Al0.28In1.72Se3 and Ba₄Ga₄SnSe₁₂ have band gaps of 2.0 and 2.16 eV, respectively. With a band gap of around 2.22 eV, Rb₃AuP₂Se₈ is a semiconductor. HfS0.8Se1.2's band gap is 1.54 eV. Another example is CsCdYSe₃, with a band gap of 2.54 eV. The band gap of CsAgSe₄ is 1.63 eV. Tl₄GeSe₄ ($E_g$ = 1.6 eV) is a semiconductor. The band gap of AgGaSnSe₄ (1.7 eV) is narrower than that of LaS0.813Se0.187F (2.53 eV). Another example is HfSe₂, with a band gap of approximately 1.13 eV.